Laboratory data

| composition | band gap [eV], experimental |
|---|---|
| AuIn5Te8 (P-42c, UV-vis absorption) | 0.77 |